AgAsS₂
Band gap: 2.08 eV

SrCr₂As₂
Band gap: 0 eV